The band gap in Cs2Cd3Te4 amounts to approximately 2.45 eV. The accepted value for the band gap of CsCdYSe3 is 2.54 eV. Another example is Cd2P2Se6, with a band gap of 2.28 eV. Cd2NF is a semiconductor whose band gap is around 2.48 eV.